| Compound | $E_g$ (eV) |
|---|---|
| Cd0.97Be0.03Te | 1.61 |
| tetraindium tritelluride (In₄Te₃) | 0.48 |
| CsZnPrTe₃ | 2.12 |
| ThTeO | 1.45 |
| K₆CdTe₄ | 2.51 |
| Pb0.94Sn0.06Se0.94Te0.06 | 0.16 |
| NaScTe₂ | 1.2 |
| samarium monotelluride (SmTe) | 0.63 |
| Si₂Sb₂Te₅ | 0.62 |
| Mn(BiTe₂)₂ | 0.17 |